Cu3SbSe4 possesses a bandgap of 0.31 eV. The conduction band of Cu3YTe3 lies around 0.72 eV above its valence band. Cu(NCS)2 is a semiconductor. Its bandgap is around 1.3 eV. CuPS3 is characterized by a bandgap of about 2.2 eV. Cu2BaSiSe4 possesses a bandgap of 2.62 eV. For LuCu2Si2, the bandgap is zero.